Some typical values of the band gap are 3.42 eV for NaB₃P₂S₁₀, 0 eV for Cr₂B₅, 0 eV for YPt₂B₂C and 0 eV for TiB₂.